Values from experiment

[lab-measured] LaCoO3 (R-3c, film, 30 nm): Saturation magnetization (approximate) of a cobalt-deficient, tensile-strained ferromagnetic LaCoO3 film with La/Co = 1.09, down from about 1.1 muB/Co in a film with La/Co = 0.92. The authors ascribe the cobalt deficiency to La-on-Co antisites rather than to empty Co sites: value = 0.4 muB/Co